Cu2CdGeS0.8Se3.2 is known to have a band gap of about 1.45 eV. Zn₅CdSe₆ has a wider band gap (2.43 eV) than tricadmium diphosphide (Cd₃P₂) (0.55 eV). CdGa₂S₂Se₂ exhibits a band gap of around 2.67 eV. Consider Li₂CdSnSe₄, which has a band gap of approximately 2.2 eV. Cadmium thiochromite's band gap is around 1.6 eV. The valence and conduction bands of cadmium fluoride (CdF₂) are separated by around 8.0 eV. The accepted value for the band gap of MnCdTe₂ is 2.1 eV. YbCdSn has no band gap: it is a metal. For Cs₂Cd₃Te₄, $E_g$ = 2.45 eV.